The band gap is 0 eV for URuSn, 2.5 eV for Pb2.2Sn0.8O4, 2.75 eV for Bi2Sn2O7, 4.5 eV for La2Sn2O7, 2.2 eV for Cu3NaSn2O6 and 2.2 eV for Li2CdSnSe4.